The band gap is 0.9 eV for KSb, 1.5 eV for Pb5Sb8S17, 4.0 eV for Sr2Sb2O7, 1.15 eV for Sr3.00N0.92O0.060Sb1.00, 2.15 eV for Gd2FeSbO7 and 2.57 eV for Ba2AlSbS5.